According to lab measurements, Mg2Ge (Fm-3m, optical indirect gap) has a band gap of 0.57 eV.
According to lab measurements, MoSe2 (P63/mmc, monolayer, hexagonal monolayer, STS, 5 K) has a band gap of 2.18 eV.
In the laboratory, Fe1.4Ga0.6O3 (R-3c, UV-visible absorption) shows a band gap of 2.46 eV.
According to lab measurements, InSb (F-43m, film, Temperature-differential FTIR transmission, 4.2 K) has a band gap of 0.24 eV.
In the laboratory, SrY2O4 (Pnma, vacuum-ultraviolet reflectance) shows a band gap of 6.1 eV.
According to lab measurements, Li2PdO3 (C2/m, UV-vis diffuse reflectance) has a band gap of 2.29 eV.
In the laboratory, Zn(InS2)2 (P63mc, nanostructure, 4 layers, micro-absorption edge) shows a band gap of 2.98 eV.
According to lab measurements, CuBi2O4 (P4/ncc, film, 700 nm, transmittance and reflectance) has a band gap of 1.5 eV.